Sb2Se1.5Te1.5's band gap is approximately 0.09 eV. It takes 1.7 eV to lift an electron across the band gap of diantimony trisulfide. Rb3Sb2Br9 has a 2.48 eV band gap. The accepted value for the band gap of Y2InSbO7 is 2.62 eV. AgSbO3 (ilmenite) has a 2.4 eV band gap. What is the band gap of Sn2SbSe2I3? It is 1.22 eV. For KSb5S8, the band gap is 1.82 eV. YbOs4Sb12 is a metallic conductor, and has no band gap. U3Sb4Rh3 is metallic, so its band gap is 0 eV. For SrOs4Sb12, the band gap is zero.